{"formula": "TcCl3 (C2/m, 100 K)", "source": "experimental", "unit cell": "21.3 Å³ per atom"}
{"formula": "CoFe2Si (F-43m, polycrystal, 295 K)", "source": "experimental", "unit cell": "a = 5.64 Å"}
{"formula": "CsMnBi (P4/nmm, powder, 8.5 K)", "source": "experimental", "unit cell": "a = 4.84 Å"}
{"formula": "Sr21Cd4Bi18 (C2/m, 120 K)", "source": "experimental", "unit cell": "34.6 Å³ per atom"}
{"formula": "CeB6 (Pm-3m, 165 K)", "source": "experimental", "unit cell": "a = 4.14 Å, 10.1 Å³ per atom"}
{"formula": "GdGaCo (Pnma)", "source": "experimental", "unit cell": "a = 6.98 Å, b = 4.43 Å, c = 7.15 Å, 18.4 Å³ per atom"}
{"formula": "Ti0.96Cr1.92Mo0.12 (Fd-3m)", "source": "experimental", "unit cell": "a = 6.95 Å"}
{"formula": "CaAl2B2O7 (R-3c)", "source": "experimental", "unit cell": "a = 4.81 Å, c = 46.63 Å"}